ErMo6Se8 has a band gap of 0 eV. It is a metal. With a band gap of approximately 1.15 eV, Ga2Se0.3Te2.7 is a semiconductor. The conduction band of SrGeOSe2 lies approximately 3.16 eV above its valence band. ZrSe3 has a band gap of approximately 1.1 eV. It takes about 1.2 eV to lift an electron across the band gap of NiPSe3. The valence and conduction bands of Cu2OSeO3 are separated by around 2.5 eV.